Experimental results

KBC4O8 (Cmcm, 295 K) by measurement -> unit cell a = 8.27 Å, b = 11.01 Å, c = 8.169 Å, 13.28 Å³ per atom
YNi3 (R-3m) by measurement -> unit cell a = 4.978 Å, c = 24.449 Å, 14.57 Å³ per atom
W2O7 (Fd-3m) by measurement -> unit cell a = 10.206 Å, 14.77 Å³ per atom
Cs3Cu3Cl8OH (P21/c, monoclinic, 173 K) by measurement -> unit cell a = 13.374 Å, b = 9.699 Å, c = 13.621 Å
In0.9Sn0.1 (I4/mmm, 78 K) by measurement -> unit cell c = 5.03 Å
VAg2P2O8 (P21/c) by measurement -> unit cell 12.59 Å³ per atom
Fe1.014Co0.986 (Im-3m) by measurement -> unit cell a = 2.853 Å
Nb2H8C6Cl8O5 (P-1, 173 K) by measurement -> unit cell 16.20 Å³ per atom
Sc3Re2Si3 (C2) by measurement -> unit cell 18.20 Å³ per atom
AlBH5C5NCl6 (P3c1, 100 K) by measurement -> unit cell a = 12.708 Å, c = 13.72 Å, 16.83 Å³ per atom
Hg3TeO6 (Ia-3) by measurement -> unit cell a = 13.381 Å, 14.97 Å³ per atom
K2SrP4O12 (I-4, 296 K) by measurement -> unit cell a = 7.429 Å, c = 10.149 Å, 14.74 Å³ per atom
Dy2Ni1.94Cd (P4/mbm) by measurement -> unit cell a = 7.349 Å, c = 3.661 Å
La2MnVO6 (Pnma, 295 K) by measurement -> unit cell a = 5.61 Å, b = 7.884 Å, c = 5.567 Å
LaVH2I4O15 (P21, 293 K) by measurement -> unit cell 14.03 Å³ per atom
PuP (Fm-3m) by measurement -> unit cell a = 5.664 Å, 22.71 Å³ per atom
Cu3P (P-3c1) by measurement -> unit cell a = 6.992 Å, c = 7.17 Å, 12.65 Å³ per atom
YbRh2 (Fd-3m) by measurement -> unit cell a = 7.432 Å, 17.10 Å³ per atom
C10H8Cl2I2N2Pd (P-1, 150 K) by measurement -> unit cell 13.85 Å³ per atom
MgFe2O4 (Fd-3m) by measurement -> unit cell a = 8.39 Å
Bi0.4Sb1.6S3 (Pnma) by measurement -> unit cell c = 11.245 Å
H14PtC6N2Cl2O (C2/c, 295 K) by measurement -> unit cell 9.86 Å³ per atom
FeAs2H6NO8 (P-1, 298 K) by measurement -> unit cell 10.08 Å³ per atom
CeRh3C (Pm-3m, powder, cubic perovskite) by measurement -> unit cell a = 4.146 Å
PbSeO4 (P21/c) by measurement -> unit cell 14.95 Å³ per atom
ScAuGa (Pnma, powder) by measurement -> unit cell a = 6.594 Å, b = 4.364 Å, c = 7.563 Å
C14H12CuN6O2S2 (P-1, 296 K) by measurement -> unit cell 11.76 Å³ per atom
SrGa2 (P6/mmm, powder) by measurement -> unit cell a = 4.348 Å, c = 4.736 Å
Gd3Co29Si4B10 (P4/nmm) by measurement -> unit cell a = 11.209 Å, c = 7.871 Å, 10.75 Å³ per atom
ScSb (Fm-3m) by measurement -> unit cell a = 5.838 Å, 24.87 Å³ per atom
Ba5Li2W3O15 (P63mc) by measurement -> unit cell a = 5.76 Å, c = 23.742 Å, 13.64 Å³ per atom
Pd0.5483Au0.4517 (Fm-3m) by measurement -> unit cell a = 3.971 Å